Band gap
- Cu2OSeO3: 2.5 eV
- SnS1.76Se0.24: 1.95 eV
- CsH3(SeO3)2: 4.77 eV
- Rb4Pb(PSe4)2: 2.22 eV